Measured properties

composition	value (experimental) [degrees 2-theta]
CdS (P63mc, film): Position of the (002) X-ray peak (Cu Kα1) of hexagonal CdS films with 20% of Cd replaced by Fe, up from 26.56° at 5% Fe; a higher angle means a shorter c axis	26.66